Values from experiment

| formula | unit cell, experimental |
|---|---|
| SrPt4As6 (C2/c) | a = 8.58 Å |
| CrPb2O5 (C2/m) | 15.9 Å³ per atom |
| Pr2Ni2Cd (P4/mbm) | a = 7.53 Å, c = 3.81 Å |
| Ti0.867Fe1.463Sb (F-43m, Heusler phase with partly filled 4d site, 300 K) | a = 5.95 Å |
| Zn3H16C3Se4N2O14 (P21/m, 293 K) | 11.0 Å³ per atom |
| ZnSe (P63mc) | a = 4 Å, c = 6.54 Å |
| GdNi5 (P6/mmm, powder) | a = 4.91 Å, c = 3.97 Å |
| TiAl2 (Cmmm) | a = 3.96 Å, b = 12.09 Å, c = 4.03 Å, 16.1 Å³ per atom |